Rh17S15
Bandgap: 0 eV

HfS1.2Se0.8
Bandgap: 1.66 eV

Ti2S
Bandgap: 0 eV

NaInS0.5Se1.5
Bandgap: 2.48 eV

Tl3PS4
Bandgap: 2.2 eV

Cu2HgGeS4
Bandgap: 1.6 eV